Table 7. Energy gap of some solids
Material	E_g (eV)
iron ditelluride	0.92
YCuTe₂	0.6
Bi2Te1.5S1.5	0.2
indium(III) telluride	1.0
copper indium ditelluride	0.95
Sr₂CaTeO₆	3.75
zinc gallium telluride (ZnGa₂Te₄)	1.35
dirubidium telluride (Rb₂Te)	3.3
Mn(BiTe₂)₂	0.17
CuTlTe₂	0.9